| Crystal | Band gap (eV) |
|---|---|
| CeErS₃ | 1.3 |
| CsCe₂CuSe₄ | 1.55 |
| CeSF | 2.08 |
| CeAuAl₃ | 0 |
| CeSb₂ | 0 |
| CeRu₂Si₂ | 0 |
| CeClO | 3.05 |
| CeCoGe₂ | 0 |
| CeMgZn₂ | 0 |
| CeIr₅ | 0 |